Reported measurements

LiCoF4 (P21/c, powder) | measured | unit cell a = 5.447 Å, c = 5.54 Å
C7H14IN5S2 (Pna21, 110 K) | measured | unit cell a = 8.307 Å, b = 11.291 Å, c = 14.86 Å, 12.02 Å³ per atom
BiH13C4SI5N (Pna21, 293 K) | measured | unit cell a = 16.385 Å, b = 12.614 Å, c = 8.475 Å, 17.52 Å³ per atom
Cs2CuO2 (I4/mmm) | measured | unit cell a = 3.977 Å, c = 14.559 Å, 23.03 Å³ per atom
HoScO3 (Pnma) | measured | unit cell a = 5.715 Å, b = 7.901 Å, c = 5.429 Å, 12.26 Å³ per atom
BaTeO3 (Pnma) | measured | unit cell a = 14.784 Å, b = 6.129 Å, c = 12.35 Å, 18.65 Å³ per atom
ZrPd3 (P63/mmc) | measured | unit cell a = 5.612 Å, c = 9.235 Å
Yb(Ni2P)2 (P42/mnm, powder) | measured | unit cell a = 7.059 Å, c = 3.589 Å
Sr2CoGe2O7 (P-421m, powder, 295 K) | measured | unit cell a = 8.169 Å, c = 5.325 Å
SrNi10P6 (Pnma) | measured | unit cell a = 15.993 Å, b = 6.473 Å, c = 8.735 Å, 13.30 Å³ per atom
BaFeO2.62 (Pm-3m) | measured | unit cell a = 4.033 Å
C3N6O8 (P21/c, 298 K) | measured | unit cell 12.14 Å³ per atom